Measured properties

| formula | unit cell, experimental |
|---|---|
| PdTe0.80Bi0.20 (P63/mmc) | a = 4.168 Å, c = 5.669 Å |
| Sr11Os4O24 (C2/c) | 14.42 Å³ per atom |
| La0.33Y0.67H2 (Fm-3m) | a = 5.38 Å |
| Te3As2 (C2/m) | 28.47 Å³ per atom |
| Rb2NaScF6 (Fm-3m, powder) | a = 8.61 Å |
| LiTaO3 (R3c, powder) | a = 5.151 Å, c = 13.775 Å |
| Sm2Si3O3N4 (P-421m) | a = 7.689 Å, c = 4.996 Å |
| C6H9O4N (P212121, 190 K) | a = 5.962 Å, b = 10.589 Å, c = 10.709 Å, 8.45 Å³ per atom |
| Gd0.99Nd0.01ScO3 (Pnma) | c = 5.484 Å |
| CdGeP2 (I-42d) | a = 5.741 Å, c = 10.775 Å |
| BaBr2 (Pnma) | a = 8.276 Å, b = 4.956 Å, c = 9.919 Å |
| Y6WO12 (R-3) | a = 9.751 Å, c = 9.332 Å, 13.48 Å³ per atom |